Take the forbidden gap of CuInSe2 to be 1.02 eV. Li2In2SiSe6 is a semiconductor with a forbidden gap of 2.54 eV. Another example is Na2ZnGe2Se6, with a forbidden gap of around 2.36 eV. With a forbidden gap of approximately 3.1 eV, Al2Se3 is a wide-gap material. It takes about 1.35 eV to lift an electron across the forbidden gap of InSb2Se4Br. Take the forbidden gap of BaCdGeSe4 to be 1.77 eV. What is the forbidden gap of K2Ag2GeSe4? It is approximately 2.0 eV. Cs6Sn2Se4(PSe5)2's forbidden gap is 2.09 eV. Na4SnSe4 has a wider forbidden gap (2.17 eV) than AgCrSe2 (0.5 eV).